Titanium trialuminide (TiAl₃) is a metallic conductor, and has no band gap.

For AlPtU, the band gap is zero.

The band gap of Al₂Ru (0.3 eV) is narrower than that of silver thioaluminate (3.13 eV).